Some typical values of the gap are 0 eV for CeSi₂, 0.24 eV for TiSiRu₂, 2.34 eV for Ce₂SiS₅ and 1.95 eV for Cd₄SiSe₆.